TlBiP₂Se₆ is known to have a band gap of approximately 1.23 eV. Take the band gap of Tl₂Te₃ to be 0.7 eV. Consider Tl₂Ge₂S₅, which has a band gap of 2.6 eV. The valence and conduction bands of Tl₄Sn₅S₁₂ are separated by around 1.51 eV.